Cs(SbS₂)₂ exhibits a band gap of about 2.05 eV.

Dy₄GaSbS₉ possesses a band gap of 2.58 eV.